Table 6. Bandgap of some solids
Material	E_g (eV)
CsAl0.33W1.67O6	3.5
strontium magnesium tungstate (Sr₂MgWO₆)	3.6
tungsten diphosphide (WP₂)	0
tricalcium tungstate (Ca₃WO₆)	3.6
tungsten dioxydichloride	2.8
zirconium tungstate (ZrW₂O₈)	4.0